Table 1. Band gap of some solids
Material	Eg (eV)
LiNb3O8	3.71
Nb3Be	0
La3NbO7	3.9
NbCu3Se4	2.14
Tl3NbS4	2.58
Os2Nb	0